The valence and conduction bands of Sr3SbN are separated by approximately 1.15 eV. Sr2ZnCu2(SO)2 ($E_g$ = 2.7 eV) is a semiconductor.